- Mn3Ga (I4/mmm, film): Magnetization of tetragonal Mn2Ga films, in which one Mn per Mn3Ga formula unit is lost from both the 2b and 4d sites; larger than the 110 to 220 kA/m of Mn3Ga films at room temperature: value (lab-measured) 480 kA/m
- Co (P63/mmc, film, 2 nm): Saturation magnetisation of a 2 nm Co film with 20% Au, down from 1690 kA/m for the same film without Au: value (lab-measured) 1090 kA/m